{"formula": "BaFe2Se3 (Pnma, at 5 K, by neutron diffraction, on a powder)", "source": "experimental", "direction of the moments": "along the 11.9 Å axis"}